The band gap of NdOs4As12 is 0 eV, as it is metallic.

NdSF has a band gap of around 2.6 eV.

Take the band gap of Nd2Hf2O7 to be 5.0 eV.

Nd4InSbS9 possesses a band gap of about 2.12 eV.

NdSe is a metallic conductor, and has no band gap.

NdFeO3 is a semiconductor. Its band gap is about 2.06 eV.

NdCuTeO is characterized by a band gap of about 2.26 eV.

Sr2CrNbO6 (E_g = 2.36 eV) is a semiconductor.

Nb2Ru3 has no band gap: it is a metal.

AgNbO3 is a semiconductor with a band gap of 2.8 eV.